Table 6. Forbidden gap of some solids
Material	Eg (eV)
uranium rhodium germanium	0
vanadium diboride (VB₂)	0